With a band gap of 3.91 eV, KSr₄B₃O₉ is a wide-gap material.

Another example is KTiAsO₅, with a band gap of approximately 3.29 eV.

E_g(K₂PdC₂) = 2.55 eV.

K₂PtI₆ (E_g = 1.36 eV) is a semiconductor.

K₃Li₂Nb₅O₁₅ exhibits a band gap of about 3.2 eV.

The band gap in KSrPS₄ amounts to 3.92 eV.